For AgAlTe2, E_g = 2.27 eV. What is the band gap of KAg2PS4? It is 2.92 eV.